formula & method & ordered moment [μB] \\
\hline
YVO3 (Pnma, at 10 K, by neutron diffraction, on a single crystal, for V) & experiment & 1.7 \\
CoCl2 (R-3m, by neutron diffraction, for Co) & experiment & 3 \\
MnCu2GeS4 (Pmn21, for Mn) & experiment & 4.3 \\
LiFe(SO4)2 (P21/c, powder, for Fe, 1.85 K) & experiment & 4.3 \\
FePd (Fm-3m, for Pd) & experiment & 0.42 \\
Cd2Os2O7 (Fd-3m, by neutron diffraction, for Os) & experiment & 0.59 \\
TbMn6Sn6 (P6/mmm, for Tb) & experiment & 9.2 \\
Fe3S4 (Fd-3m, on the octahedral site, the larger of the two, at 10 K, by neutron powder diffraction, for Fe) & experiment & 3.2 \\
Mn2FeO4 (I41/amd, for Mn, 10 K) & experiment & 4.7 \\
UGa3 (Pm-3m, for U) & experiment & 0.7 \\
PrMgSn (I4/mmm, powder, for Pr, 2 K) & experiment & 2.5 \\
K0.8Fe1.6Se2 (I4/m, iron-vacancy-ordered 122-type layered structure, for Fe) & experiment & 3.3 \\